Band gap
- LiBaF₃: 9.8 eV
- LiNiO₂: 0.4 eV
- LiC₁₂: 0 eV
- LiCl: 9.4 eV